PbSnS2 is a semiconductor with a forbidden gap of around 1.05 eV.

ZnAl2S4 is a wide-gap material whose forbidden gap is approximately 3.42 eV.

Ce2S3 has a forbidden gap of around 2.0 eV.

It takes 1.8 eV to lift an electron across the forbidden gap of InSb2S4Cl.

Take the forbidden gap of La2S3 to be approximately 2.8 eV.

GeS0.39Se0.61 and Na3VS4 have forbidden gaps of 1.33 and 2.1 eV, respectively.

The accepted value for the forbidden gap of CsEuAsS3 is 2.0 eV.

For In2S3, $E_g$ = 2.0 eV.

LaFS0.81Se0.19 is a semiconductor. Its forbidden gap is 2.53 eV.